Some typical values of the band gap are 4.96 eV for Mg3Pb3TeP2O14, 2.0 eV for Cs4GeP4Se12, 2.2 eV for thallium tetrathiophosphate (Tl3PS4), 3.9 eV for LiMgP0.83V0.17O4, 1.2 eV for osmium diphosphide (OsP2) and 2.09 eV for Ag7PbP3S12.